Band-gap energy
- Cs2LiVO4: 3.7 eV
- Ti0.995V0.005O2: 3.21 eV
- NaV2O5: 0.9 eV
- praseodymium orthovanadate (PrVO4): 3.06 eV
- sodium trioxovanadate(V): 3.1 eV
- V5O9: 0.2 eV
- YV2Al20: 0 eV
- nickel orthovanadate (Ni3V2O8): 2.29 eV
- manganese(II) metavanadate (MnV2O6): 1.31 eV
- V3Sb: 0 eV